## AgGaGe2Se6 (Fdd2, at 1064.2 nm)
Experimental results
birefringence: 0.11

## AgGaTe2 (I-42d, at 15000 nm)
Experimental results
birefringence: 0.017